Laboratory data

formula	unit cell (measured)
TlH3C6Cl2O (P21/c, 100 K)	14.4 Å³ per atom
MnRh2Pb (Fm-3m)	a = 6.33 Å, 15.9 Å³ per atom
Er2Si2O7 (C2/m, 296.15 K)	a = 6.85 Å, b = 8.95 Å, c = 4.72 Å
C4N5S3Cl3 (P21/m, 293 K)	17.4 Å³ per atom
B11H17C4 (P21/m, 293 K)	9.3 Å³ per atom
TiS2 (P-3m1, powder, hexagonal layered)	a = 3.41 Å, c = 5.7 Å
Ce2Ni7 (P63/mmc)	a = 4.94 Å, c = 24.5 Å, 14.4 Å³ per atom
C14H14I6Sn (Cc, powder, 300 K)	b = 12.55 Å
TmNi2P2 (I4/mmm)	a = 3.82 Å, c = 9.31 Å
RbYSe2O6 (Pnma, 298 K)	a = 13.76 Å, b = 5.75 Å, c = 8.77 Å, 17.3 Å³ per atom
K2IrCl6 (Fm-3m, 80 K)	a = 9.68 Å
Hg3H18C4S2N2Cl6O2 (P-1, 193 K)	12.8 Å³ per atom
LaAl0.61Ge0.39 (Cmcm)	a = 4.55 Å, b = 11.69 Å, c = 4.2 Å
Al0.62Zn0.38 (Fm-3m, 295 K)	a = 4.02 Å
CaBi2 (Cmcm)	a = 4.7 Å, b = 17.07 Å, c = 4.61 Å, 30.8 Å³ per atom
Ca2Nb2O7 (Pna21, 293 K)	a = 26.47 Å, b = 7.7 Å, c = 5.5 Å, 12.7 Å³ per atom
YbCu (Pnma)	a = 7.57 Å, b = 4.26 Å, c = 5.77 Å, 23.3 Å³ per atom
LaInO3 (Pnma, orthorhombic perovskite, c, setting)	c = 8.21 Å
NdCuSn (P63mc)	c = 7.66 Å
Sn0.9824Te (Fm-3m, 300 K)	a = 6.31 Å
Li1.941Si1.941B0.059O4.941 (Ccc2)	a = 5.82 Å, b = 14.6 Å, c = 4.77 Å
YNi (Pnma)	c = 5.51 Å
NaSO2 (P2/c)	b = 6.55 Å, c = 6.58 Å
TbCuAs2 (P4/nmm, powder)	c = 9.9 Å